| Crystal | Band gap (eV) |
|---|---|
| Si₃(BiO₃)₄ | 4.35 |
| Sr₃Ge₂O₄Se₃ | 2.96 |